compound & method & highest zone-centre phonon [cm⁻¹] \\
\hline
Te (P3121, powder) & experiment & 141.2 \\
As2O3 (P21/c) & experiment & 814 \\